Values from experiment

## SnS2 (P-3m1, along a): Zero-pressure linear compressibility of SnS2 along a (within the layers), -(1/a)(da/dP), from an equation-of-state fit to hydrostatic data below 9.5 GPa; positive means a shrinks under pressure
Measured results
value: 3.46 10^-3 GPa^-1

## CoPdO2 (R-3m, along a, 300 K): Linear compressibility of the in-plane a axis, -(1/a)(da/dP), approximate average from ambient pressure to 9.9 GPa at room temperature; positive means a shrinks under hydrostatic pressure
Measured results
value: 1.7 10^-3 GPa^-1